PdSc
Energy gap: 0 eV

CsSc(SeO3)2
Energy gap: 5.2 eV

Sc3NiC4
Energy gap: 0 eV

NaSc(SeO3)2
Energy gap: 5.5 eV

B2OsSc
Energy gap: 0 eV

scandium monosulfide
Energy gap: 0 eV